Dicalcium silicide (Ca2Si) is a semiconductor with a band gap of approximately 0.9 eV.

For triboron silicide (SiB3), the band gap is approximately 2.0 eV.

UAl2Si2 has a band gap of 0 eV. It is a metal.

The accepted value for the band gap of SiH0.8O0.1Cl0.1 is approximately 2.53 eV.